## CsI3 (Pnma)
Experimental results
unit cell: a = 11.09 Å, b = 6.86 Å, c = 9.98 Å, 47.45 Å³ per atom

## BaCu2Se2 (I4/mmm)
Experimental results
unit cell: a = 4.04 Å

## InGeTe3 (R-3, 293 K)
Experimental results
unit cell: a = 7.086 Å, c = 21.206 Å

## NaSO4 (P-1, 150 K)
Experimental results
unit cell: 12.66 Å³ per atom